| Crystal | Eg (eV) |
|---|---|
| KYGeS₄ | 3.15 |
| K₂Ag₂Sn₂S₆ | 2.43 |
| K₂Ag₂SnS₄ | 2.66 |
| SnS1.76Se0.24 | 1.95 |